For NaSnAsS4, the bandgap is 2.17 eV. NaEr(MoO4)2 is known to have a bandgap of approximately 3.69 eV. What is the bandgap of Cu3NaSn2O6? It is around 2.2 eV. NaSbS2 and Na2Zn2S3 have bandgaps of 1.73 and 3.6 eV, respectively. For Ba3NaN, the bandgap is zero.